The band gap is 8.1 eV for yttrium(III) phosphate (YPO4), 0 eV for YOs3B2, 5.6 eV for yttrium oxide (Y2O3), 0.1 eV for yttrium palladium bismuthide, 2.6 eV for yttrium orthoferrite (YFeO3), 0 eV for YGeAu, 2.44 eV for Y2GdSbO7, 0 eV for YbCuGe, 0 eV for ytterbium and 2.7 eV for NaYbS2.